LaRu2As2 is a metal (E_g = 0 eV).

The band gap in K3Ta2AsS11 amounts to approximately 2.21 eV.

UAs is a metal (E_g = 0 eV).

YZnAsO has a band gap of 1.9 eV.

For Cu3AsS3, E_g = 1.0 eV.

The accepted value for the band gap of BaMn2As2 is 0.86 eV.